Measurements on C12H9BrN2 (P-1, 293 K) yield a unit cell of 10.86 Å³ per atom.
Measurements on AgI (P63mc) yield a unit cell of a = 4.59 Å, c = 7.52 Å, 34.30 Å³ per atom.